Cu0.635Ga0.62Ge0.375S2 has a bandgap of approximately 2.29 eV.

Another example is Cu2.09Zn1.06Ge0.95Se4, with a bandgap of 1.31 eV.

The valence and conduction bands of CuN₃ are separated by around 4.17 eV.

Sr₂GaO₃CuS is a semiconductor with a bandgap of around 2.43 eV.